KCaF3's band gap is 10.86 eV.

For Sn3PO5F, the band gap is around 3.62 eV.